LuAl3 (Pm-3m, at low temperatures, by relaxation calorimetry, on a single crystal) by measurement -> Sommerfeld coefficient 4 mJ/(mol K²)
FeSe (P4/nmm, roughly, in a field of 14 T, by heat capacity, on a single crystal) by measurement -> Sommerfeld coefficient 5.9 mJ/(mol K²)
Zr5Pt3 (P63/mcm, from the heat capacity, on a polycrystal) by measurement -> Sommerfeld coefficient 21.5 mJ/(mol K²)
La3Ni2B2N3 (I4/mmm, roughly, with some nitrogen vacancies, from the low-temperature heat capacity, on a polycrystal) by measurement -> Sommerfeld coefficient 26 mJ/(mol K²)
SrNi5As3 (Cmcm, at low temperatures, from the heat capacity, on a single crystal) by measurement -> Sommerfeld coefficient 16.1 mJ/(mol K²)
Zr2Ir (I4/mcm, by heat capacity, on a polycrystal) by measurement -> Sommerfeld coefficient 17.4 mJ/(mol K²)
Ag (Fm-3m, below 3 K, from the heat capacity) by measurement -> Sommerfeld coefficient 0.64 mJ/(mol K²)
CeAlPd (P-62m, roughly, from the specific heat) by measurement -> Sommerfeld coefficient 270 mJ/(mol K²)
ThIr (Cmcm, from the heat capacity) by measurement -> Sommerfeld coefficient 4.8 mJ/(mol K²)
SmPt2Si2 (P4/nmm, roughly, in the antiferromagnetic phase, below 1 K, from the specific heat, on a single crystal) by measurement -> Sommerfeld coefficient 350 mJ/(mol K²)
SrBi3 (Pm-3m, from the heat capacity, on a single crystal) by measurement -> Sommerfeld coefficient 10.25 mJ/(mol K²)
YbBiPt (F-43m, roughly, in a heavy-fermion state) by measurement -> Sommerfeld coefficient 8000 mJ/(mol K²)